Laboratory data

Experiments find that KNiF3 (Pm-3m) has a unit cell of a = 4.012 Å.
Experiments find that NaIn (Fd-3m) has a unit cell of a = 7.332 Å, 24.63 Å³ per atom.
Experiments find that CsPtF6 (R-3, powder) has a unit cell of a = 7.86 Å.
Experiments find that Na5LuW4O16 (I41/a, 300 K) has a unit cell of a = 11.387 Å, c = 11.282 Å, 14.07 Å³ per atom.
Experiment gives KSn2Au4 (I-4c2) a unit cell of a = 8.847 Å, c = 8.178 Å, 22.86 Å³ per atom.
Experiment gives Hf0.29Ti0.71NiSn (F-43m, half-Heusler) a unit cell of a = 5.977 Å.
Experiment gives K2NaAlF6 (Fm-3m, powder, 295 K) a unit cell of a = 8.118 Å.
Experiment gives Gd2Ti2S2O5 (I4/mmm, powder) a unit cell of a = 3.802 Å, c = 22.908 Å.
Experiment gives ScAlPdAu (Fm-3m, 300 K) a unit cell of a = 6.442 Å.
Experiment gives SmTl (P4/mmm) a unit cell of a = 3.576 Å, c = 4.322 Å, 27.63 Å³ per atom.
Experiment gives Ba2YCu4O8 (Cmmm) a unit cell of a = 3.869 Å, b = 27.201 Å, c = 3.839 Å, 13.47 Å³ per atom.
Experiment gives Tb2MnNiO6 (P21/c, polycrystal, 295 K) a unit cell of a = 5.27 Å.
Experiment gives NaAgH4C5O7 (Pbcm, 293 K) a unit cell of a = 8.89 Å, b = 6.243 Å, c = 14.452 Å, 11.14 Å³ per atom.
Experiments find that USbTe (P4/nmm) has a unit cell of a = 4.319 Å, c = 9.057 Å, 28.15 Å³ per atom.
Experiment gives C18H14F2 (P-1, 183 K) a unit cell of a = 9.582 Å, b = 11.523 Å, c = 12.89 Å.
Experiments find that AuTe2Br (Cmc21, layered orthorhombic, 100 K) has a unit cell of a = 4.018 Å, b = 12.284 Å, c = 8.885 Å.